formula, source, effective paramagnetic moment [μB]
"TmAuGe (P63mc, up to 300 K, from the magnetic susceptibility, on a polycrystal)", measured, 7.5
"PrRh2Si2 (I4/mmm, along c, fitted from 100 to 300 K, from the magnetic susceptibility, on a single crystal)", measured, 3.6
"EuGe3Pd (I4mm, up to 300 K, by a Curie–Weiss fit to susceptibility, on a polycrystal)", measured, 7.8
"Er2CoGa8 (P4/mmm, in the basal plane, with the field along a, from the magnetic susceptibility, on a single crystal)", measured, 9.5
"YbPd2Si2 (I4/mmm, from the magnetic susceptibility)", measured, 4.5
"EuAg4Sb2 (R-3m, along c, fitted from 20 to 300 K, from a Curie–Weiss fit, on a single crystal)", measured, 7.9
"HoTaO4 (P2/c, fitted from 50 to 300 K, from a Curie–Weiss fit, on a polycrystal)", measured, 11
"Ce2PdIn8 (P4/mmm, fitted above 70 K, from a Curie–Weiss fit, on a polycrystal)", measured, 2.4